| Crystal | $E_g$ (eV) |
|---|---|
| LaS0.254Se0.746F | 2.28 |
| Sr₁₈Ge₉O₅S₃₁ | 3.61 |
| ThS | 0 |
| Cs₂TiAg₂S₄ | 2.44 |
| Pb₁₉As₂₆S₅₈ | 1.59 |
| Tl₂S₅ | 1.5 |
| Hg₃S₂Cl₂ | 2.56 |
| SrLaCuS₃ | 1.86 |
| KEuSiS₄ | 1.72 |
| CsLaGeS₄ | 3.6 |